The valence and conduction bands of Yb2O3 are separated by 4.9 eV. Ge2Pd2Yb is a metallic conductor, and has no band gap.